Another example is samarium orthotantalate, with a band gap of about 3.68 eV. Zn0.76Ga0.24N0.24O0.76 possesses a band gap of about 2.83 eV. Ca₄Al₂O₆Fe₂As₂ is a metal (Eg = 0 eV). La₄Ti₃O₁₂ is a wide-gap material. Its band gap is 3.9 eV. CuNbO₃ (monoclinic) is known to have a band gap of around 2.0 eV. The valence and conduction bands of manganous oxide (MnO) are separated by 3.6 eV. The band gap is 2.85 eV in Bi₂O₂(BO₂(OH)), against 1.82 eV in TiSnO₃. Strontium pyroantimonate is a wide-gap material whose band gap is 4.0 eV. The band gap in BaPd(SeO₃)₂ amounts to about 2.15 eV.